When Cu2CdSnTe4 (I-42m, powder) is measured, the unit cell is a = 6.198 Å, c = 12.256 Å. When LiNb0.25Ta0.75O3 (R3c) is measured, the unit cell is a = 5.156 Å, c = 13.753 Å. Researchers measured K3TiMo9PO44 (P-1, 273 K) and found that its unit cell is 21.70 Å³ per atom. When Gd2Au5F21 (P41212) is measured, the unit cell is a = 8.173 Å, c = 25.59 Å, 15.26 Å³ per atom.